Ba2Ta15O32 (R-3) | experimental | unit cell a = 7.773 Å, c = 35.414 Å, 12.61 Å³ per atom